Cu2BaSnS4 exhibits a band gap of approximately 1.95 eV.

Ba2Bi3 is a metal, with no band gap.

It takes 1.36 eV to lift an electron across the band gap of Ba2YInTe5.

BaZr0.999Bi0.001O3 is a wide-gap material with a band gap of 4.9 eV.